TlGaSn2Se6 exhibits a band gap of about 1.86 eV.

Tl2InGaTe4 is a semiconductor with a band gap of 0.88 eV.

Tl4Sn5S12 is a semiconductor. Its band gap is 1.51 eV.

Tl4SnSe4 is a semiconductor whose band gap is 1.5 eV.